| Crystal | $E_g$ (eV) |
|---|---|
| V₃Au | 0 |
| GaV₄Se₈ | 0.17 |
| vanadium-gallium (V₃Ga) | 0 |
| HfV₂Ga₄ | 0 |